Table 3. Band gap of some solids
Material	Eg (eV)
Cs4GeP4Se12	2.0
Cs2ZnGe3S8	3.32
Cs1.96K0.04AgBiBr6	1.75
Cs2HgSn3Se8	1.96
CsGeB3O7	5.76
Cs3Bi0.4Sb1.6Br9	2.47